| Compound | Band-gap energy (eV) |
|---|---|
| (K3I)SmB12(GaS4)3 | 2.35 |
| CsCdSmSe3 | 2.47 |
| Sm4GaSbS9 | 2.23 |
| SmCo9Si4 | 0 |
| samarium monotelluride (SmTe) | 0.63 |
| CuSm3GeS7 | 2.29 |
| CsSmGeSe4 | 2.2 |
| samarium oxide (Sm2O3) | 5.0 |
| BaZr0.5Sn0.5O3 | 4.2 |
| Cs2SnI0.43Cl5.57 | 3.32 |